Table 4. Band-gap energy of some solids
Material	$E_g$ (eV)
LiLaMgWO6	3.7
rubidium lanthanum tantalate (RbLaTa2O7)	3.88
BaBiClO2	3.71
zinc hydroxide fluoride (Zn(OH)F)	3.6
BiRhO3	1.3
CsZr0.5W1.5O6	3.5
CsHgNCl2O3	3.1
Bi5O7I	2.59
gallium(III) phosphate (GaPO4)	7.1
Mg3Pb3TeP2O14	4.96